## LuPO4 (I41/amd, elastic)
Lab-measured results
Debye temperature: 495 K

## TlNi2S2 (I4/mmm, ThCr2Si2-type tetragonal, calorimetric)
Lab-measured results
Debye temperature: 197 K

## Nb0.75Mo0.25B2 (P6/mmm, AlB2-type hexagonal, calorimetric)
Lab-measured results
Debye temperature: 845 K

## Er (P63/mmc)
Lab-measured results
Debye temperature: 188 K